What is the gap of Pb9Sb22S42? It is 1.48 eV. Ba2AsSbSe5 is known to have a gap of around 1.43 eV. The valence and conduction bands of Sb4Br2O5 are separated by about 3.4 eV. Another example is Sb4Cl2O5, with a gap of about 3.4 eV. E_g(RuSb2) = 0.3 eV. E_g(CoSb2) = 0.17 eV. Al0.4Ga0.6Sb has a wider gap (1.16 eV) than CrSb2 (0.16 eV). The gap of USb2 is 0 eV, as it is metallic. The gap of TiIrSb is around 2.4 eV.